Ti6Sn5
Band gap: 0 eV

titanium disilicide (TiSi2)
Band gap: 0 eV